Reported measurements

Measurements on Nd2Zr2O7 (Fd-3m, powder, pyrochlore, calorimetric) yield a Debye temperature of 514 K. By experiment, one obtains for Mg2Ge (Fm-3m, elastic) a Debye temperature of 492 K. Measurements on LaIr2B2 (Fddd, ceramic, calorimetric) yield a Debye temperature of 274 K. By experiment, one obtains for SrRuO3 (Pnma, polycrystal, calorimetric) a Debye temperature of 413 K. Measurements on Fe2.92Ge1.02Te2 (P63/mmc, hexagonal layered Fe3GeTe2 type, calorimetric) yield a Debye temperature of 210 K. Measurements on K0.95Ni1.86Se2 (I4/mmm, tetragonal ThCr2Si2-type, calorimetric) yield a Debye temperature of 209 K. By experiment, one obtains for Lu1.00Ni0.68Si3.13 (Cmmm, calorimetric) a Debye temperature of 474 K. By experiment, one obtains for SrGa0.4Al0.6Ge (P6/mmm, calorimetric) a Debye temperature of 292 K. Measurements on Bi2Se3 (R-3m, calorimetric) yield a Debye temperature of 182 K. Measurements on KMgF3 (Pm-3m, elastic, 120 K) yield a Debye temperature of 570 K. Measurements on KZnF3 (Pm-3m, elastic, 295 K) yield a Debye temperature of 438 K. Measurements on La(AsPd)2 (I4/mmm, calorimetric) yield a Debye temperature of 261 K.